How wide is the band gap in Li2ZrTeO6? It's 4.06 eV.

$E_g$(LaCrO3) = 3.21 eV.

The band gap is 4.7 eV in Sr2YTaO6, against 1.38 eV in CuCo2O4.